Consider potassium calcium trifluoride (KCaF3), which has a band gap of about 10.86 eV. For KThCuS3, the band gap is 2.95 eV.